Band gap
- CeFe₉Si₄: 0 eV
- LiGaSiS₄: 4.11 eV
- BaSi₂O₂N₂: 6.6 eV
- SrSi₆N₈: 3.6 eV
- La₂Rh₃Si₅: 0 eV
- EuCu₂SiS₄: 2.36 eV
- Cu₂SrSiS₄: 3.04 eV
- Ca₆SiGeO₂: 0.84 eV
- rhenium monosilicide: 0 eV
- LaRhSi: 0 eV